| Crystal | Bandgap (eV) |
|---|---|
| BiMnO3 | 0.9 |
| MnF2 | 9.0 |
| ZnMn2O4 | 1.7 |
| Li3SrMnN3 | 1.11 |
| EuMn2P2 | 0.68 |
| BiMn2O5 | 1.2 |